Reported measurements

composition, source, unit cell
"PrCrO3 (Pnma, powder)", measured, "a = 5.48 Å, b = 7.72 Å, c = 5.45 Å"
"LiRhO2 (R-3m, powder)", measured, "a = 3.02 Å, c = 14.2 Å"
RbAuSe2O8 (C2/m), measured, 15.5 Å³ per atom
CeIn7Pt2 (I4/mmm), measured, "a = 4.59 Å, c = 21.53 Å"
ScReAl (P63/mmc), measured, a = 5.27 Å
"BeF2 (P3121, 100 K)", measured, "a = 4.74 Å, c = 5.19 Å, 11.2 Å³ per atom"
"CuSb6S2O16 (P-1, 293 K)", measured, 14.6 Å³ per atom
FePd3 (Pm-3m), measured, a = 3.85 Å
HfMo2Se8Cl14O2 (P21/c), measured, 25.8 Å³ per atom
"Cs4Ge4Se10 (C2/c, 294 K)", measured, "a = 16.35 Å, b = 16.49 Å, c = 9.77 Å"
"Li4GaSbO6 (C2/c, 298 K)", measured, "a = 5.13 Å, b = 8.88 Å, c = 9.86 Å"
Zn0.96Cu0.04Ga2O4 (Fd-3m), measured, a = 8.33 Å
Rb2PbCl6 (Fm-3m), measured, "a = 10.22 Å, 29.6 Å³ per atom"
PuTe (Fm-3m), measured, "a = 6.15 Å, 29.1 Å³ per atom"
Tc (P63/mmc), measured, "a = 2.74 Å, c = 4.4 Å, 14.3 Å³ per atom"
"CaCO3 (P-1, 295 K)", measured, 12.0 Å³ per atom
"CsUB5O11F (P21/c, 100 K)", measured, 11.7 Å³ per atom
CsTaB2O6 (Pmn21), measured, "a = 7.55 Å, b = 3.91 Å, c = 9.77 Å, 14.4 Å³ per atom"
NbBiO4 (P-1), measured, 13.6 Å³ per atom
Cr4AgBiO14 (I4), measured, "a = 8.49 Å, c = 8.13 Å, 14.7 Å³ per atom"
Ba3In2Cu2S1.5Se0.5O5 (I4/mmm), measured, c = 27.58 Å
"ScRuSi (Pnma, orthorhombic Co2P-type (TiNiSi-type), 300 K)", measured, "a = 6.62 Å, b = 4.1 Å, c = 7.04 Å"
"K2OsBr6 (Fm-3m, 250 K)", measured, a = 10.32 Å
BP (F-43m), measured, "a = 4.55 Å, 11.8 Å³ per atom"